Cuprous azide (CuN3) exhibits an energy gap of approximately 4.17 eV.

The accepted value for the energy gap of lithium gallium nitride is 4.15 eV.

With an energy gap of 3.02 eV, ZnGa2GeN4 is a wide-gap material.

The accepted value for the energy gap of LiSi2N3 is about 6.4 eV.

The valence and conduction bands of (NH4)2PtI6 are separated by 1.36 eV.

What is the energy gap of neptunium mononitride (NpN)? It has none, as it is a metal.